La2Ni2In has a bandgap of 0 eV. It is a metal.

What is the bandgap of lanthanum monoxide? It has none, as it is a metal.

LaMg2 is a metal (Eg = 0 eV).

LaSeF (P4/nmm)'s bandgap is approximately 2.2 eV.